Values from experiment

formula, source, unit cell
VAuS2 (P63/mmc), lab-measured, "a = 3.195 Å, c = 14.919 Å, 16.49 Å³ per atom"
CeSiNO2 (P63/mcm), lab-measured, "a = 7.256 Å, c = 9.459 Å, 14.38 Å³ per atom"